Table 9. Band-gap energy of some solids
Material	Eg (eV)
Ba2YGaTe5	1.08
Pb0.85Sn0.15Te	0.11